Al3Nb is metallic, so its band gap is 0 eV. For Nb3Rh, the band gap is zero. For Nb3Ag, the band gap is zero. Consider Cs2Nb4O11, which has a band gap of 3.7 eV. Nb0.875Ti0.125 is a metal, with no band gap. Consider Sr2FeNbO6, which has a band gap of 2.06 eV.